composition, source, value [eV]
"LuPO4 (I41/amd, powder): Approximate rise of the band gap across LuxY1-xPO4 from YPO4 (x = 0) to LuPO4 (x = 1), i.e. gap of LuPO4 minus gap of YPO4; positive means that replacing all Lu by Y narrows the gap. Inferred from the shift of electron-trap depths, with hole traps unchanged", experimental, 0.2
"GaP (F-43m): Bowing parameter b of the indirect gap of Ga(1-x)Al(x)P against Al fraction x, for x from 0 to 0.8, at low temperature (size of the parabolic departure from a straight line; the abstract prints no unit or sign convention, and eV is the customary unit)", experimental, 0.13
"GaP (F-43m): Ionisation energy of the shallow Cd acceptor (Cd on a Ga site) in GaP: height of its level above the valence-band maximum, positive into the gap", experimental, 0.1022
"Ag (Fm-3m, film): Photon energy at which the real permittivity equals -2 in fcc Ag with 11.5 at.% Al, up from 3.49 eV in pure Ag", experimental, 3.76
"BaZrO3 (Pm-3m, film): Lowest effective activation energy of in-plane proton conduction in 20% Y-doped BaZrO3 under tensile biaxial (001) strain; it falls from 0.44 eV when relaxed to 0.42-0.39 eV as tensile strain rises to +0.7%", experimental, 0.39
"Al2O3 (R-3c, 295 K): Photon energy of the first strong ultraviolet absorption peak that Cr3+ adds below the absorption edge of Al2O3, assigned to charge transfer around the Cr ion (ruby with 0.005 to 0.5 wt% Cr2O3, room temperature)", experimental, 7
"Bi2O3 (P21/c, powder): Optical band gap of tetragonal beta-Bi2O3 (P-421c), powder of flower-shaped microspheres; lower than the 2.75 eV of monoclinic alpha-Bi2O3 (P21/c) of the same morphology (both from indirect Tauc fits)", experimental, 2.24
"CeO2 (Fm-3m, film): Activation enthalpy of oxygen-vacancy mobility (migration plus association) at 50-100 °C in CeO2 with 10% of Ce replaced by Pr, at oxygen deficiency δ = 0.039; the source quotes about 0.6 eV for undoped ceria", experimental, 0.79